Bandgap
- YbNi2: 0 eV
- ytterbium sesquisulfide: 2.38 eV
- MgYb2S4: 2.5 eV
- ytterbium: 0 eV
- YbV2BiO8: 2.6 eV
- ytterbium arsenide: 0 eV